Measured properties

Bi2Sr2CaCu2O8 (I4/mmm, powder) | lab-measured | bulk modulus 62 GPa
Ir (Fm-3m, powder, fcc, 300 K) | lab-measured | bulk modulus 341 GPa
CaSi2O5 (C2/c) | lab-measured | bulk modulus 178.2 GPa
Ge (Fd-3m, diamond cubic) | lab-measured | bulk modulus 75.8 GPa
HoNbO4 (C2/c, powder, fergusonite, monoclinic, 300 K) | lab-measured | bulk modulus 185 GPa
Na4Si24 (Cmcm, powder) | lab-measured | bulk modulus 87 GPa
CoF2 (P42/mnm) | lab-measured | bulk modulus 108.7 GPa
Fe0.91Ni0.09 (Im-3m, 300 K) | lab-measured | bulk modulus 146.7 GPa
LaAlO3 (R-3c) | lab-measured | bulk modulus 195.8 GPa
ErVO4 (I41/a) | lab-measured | bulk modulus 146 GPa
Ca0.975Sr0.025CO3 (Pnma) | lab-measured | bulk modulus 69 GPa
Ce (Fm-3m, polycrystal) | lab-measured | bulk modulus 20.5 GPa
Co3O4 (Fd-3m) | lab-measured | bulk modulus 190 GPa
ZnGa2Te4 (I-42m, 295 K) | lab-measured | bulk modulus 39.8 GPa
NiSO4(H2O) (C2/c, monoclinic kieserite type (alpha)) | lab-measured | bulk modulus 60 GPa
SnWO4 (Pnna, powder) | lab-measured | bulk modulus 73.6 GPa
SbO2 (C2/c, powder, 296 K) | lab-measured | bulk modulus 105 GPa
MgGeO3 (R3c, powder) | lab-measured | bulk modulus 213 GPa
Mn2SiO4 (Pnma, 295 K) | lab-measured | bulk modulus 129.8 GPa
Cs3Bi2Br9 (P-3m1, powder) | lab-measured | bulk modulus 12.3 GPa
Lu2SiO5 (C2/c, polycrystal, 295 K) | lab-measured | bulk modulus 113 GPa
V15Pd (Im-3m) | lab-measured | bulk modulus 168 GPa
FeN2 (Pnnm, powder) | lab-measured | bulk modulus 344 GPa
Au2S (Pn-3m, powder, cubic cuprite-type, 300 K) | lab-measured | bulk modulus 18.6 GPa